The energy gap is 0.26 eV for BaBiTe3, 2.26 eV for K2Cd3Te4, 1.32 eV for silver gallium telluride (AgGaTe2), 0.18 eV for Bi0.6Sb1.4Te3, 3.25 eV for tellurium(VI) oxide (TeO3) and 0.6 eV for SiSbTe3.